Experimental results

- ZnV2O4 (Fd-3m, in the slightly tetragonal phase below 51 K, at 1.8 K, by neutron diffraction, on a powder): magnetic order (lab-measured) antiferromagnetic
- Ni(OH)2 (P-3m1, powder, beta, layered brucite type): magnetic order (lab-measured) antiferromagnetic
- Mn2As (P4/nmm): magnetic order (lab-measured) antiferromagnetic
- TbP (Fm-3m, with ferromagnetic (111) planes stacked antiparallel, by neutron diffraction, at low temperature): magnetic order (lab-measured) antiferromagnetic
- Ni2InSbO6 (R3, powder, trigonal corundum-related Ni3TeO6 type): magnetic order (lab-measured) antiferromagnetic
- SrMnBi2 (I4/mmm, layered 112-type pnictide): magnetic order (lab-measured) antiferromagnetic
- EuGe (Cmcm, at low temperature): magnetic order (lab-measured) antiferromagnetic
- Ba2MnReO6 (Fm-3m, at low temperature): magnetic order (lab-measured) ferrimagnetic
- Gd2Ti2O7 (Fd-3m, powder, pyrochlore): magnetic order (lab-measured) antiferromagnetic
- BaFeO2F (Pm-3m, powder, cubic perovskite, 4.2 K): magnetic order (lab-measured) antiferromagnetic
- NiGa2S4 (P-3m1, with only a short-range spiral order, down to 0.08 K): magnetic order (lab-measured) none
- Li2MgMn3O8 (P4332, with cluster-glass dynamics, at 1.8 K, by magnetisation measurements, on a polycrystal): magnetic order (lab-measured) ferromagnetic
- Tb2Ir3Ga9 (Cmcm, orthorhombic Y2Co3Ga9 type, 7 K): magnetic order (lab-measured) antiferromagnetic
- CaMn2P2 (P-3m1, in a cycloid with k = (1/6, 1/6, 0), at 6 K, by neutron diffraction, on a single crystal): magnetic order (lab-measured) antiferromagnetic
- EuAg4In8 (I4/mmm, down to 2 K, by magnetic susceptibility, on ground single crystals): magnetic order (lab-measured) antiferromagnetic
- CeRh6Ge4 (P-6m2, by magnetisation measurements, on a single crystal, at low temperature): magnetic order (lab-measured) ferromagnetic
- HoTiGe (P4/nmm, by magnetisation measurements): magnetic order (lab-measured) antiferromagnetic
- Mn2SiS4 (Pnma, powder, olivine, orthorhombic): magnetic order (lab-measured) antiferromagnetic
- HoInAu (P-62m, with k = (0, 1/2, 1/2) and (0, 0, 1/2), at 1.5 K, by neutron diffraction, on a polycrystal): magnetic order (lab-measured) antiferromagnetic
- KRu4O8 (I4/m, a Pauli paramagnet): magnetic order (lab-measured) none
- Sr3Fe2O5Br2 (I4/mmm, in a G-type pattern, at 4 K, by neutron diffraction, on a polycrystal): magnetic order (lab-measured) antiferromagnetic
- Sm (R-3m, at low temperature): magnetic order (lab-measured) antiferromagnetic
- Co(SbO3)2 (P42/mnm, at low temperature): magnetic order (lab-measured) antiferromagnetic
- CuFe2S3 (Pnma, of the Fe moments, with canted moments, by magnetic measurements, for Fe): magnetic order (lab-measured) antiferromagnetic
- YCo2Ge2 (I4/mmm, by magnetisation, on a single crystal): magnetic order (lab-measured) none
- DyFe2Ge2 (I4/mmm, of the Dy moments, down to 1.8 K, by magnetisation and heat capacity, on a single crystal, for Dy): magnetic order (lab-measured) antiferromagnetic
- Co0.5Fe0.5Sb2O4F0.49 (P42/mbc, schafarzikite-type, fluorine in channels, 4 K): magnetic order (lab-measured) antiferromagnetic
- NaCrO2 (R-3m, in a 120° spiral, by neutron diffraction, on a powder): magnetic order (lab-measured) antiferromagnetic
- B4NdRh4 (P42/nmc, of the Nd moments, with moments modulated sinusoidally along [110], by neutron diffraction, at low temperature, for Nd): magnetic order (lab-measured) antiferromagnetic
- ZrFe2 (Fd-3m, by magnetic and Mössbauer measurements): magnetic order (lab-measured) ferromagnetic
- Ce0.87La0.13Ru2Si2 (I4/mmm, body-centred tetragonal ThCr2Si2 type): magnetic order (lab-measured) antiferromagnetic
- DyFeSi (P4/nmm, of the Dy moments, by magnetisation measurements, for Dy): magnetic order (lab-measured) ferromagnetic